The band gap is 3.28 eV for Gd2MoO6, 0 eV for IrMo3, 0 eV for Tc3Mo and 3.6 eV for La2Mo3O12.